The valence and conduction bands of Cs₂InAgBr₆ are separated by approximately 2.36 eV.

With a band gap of 2.12 eV, Ag₂BaGeS₄ is a semiconductor.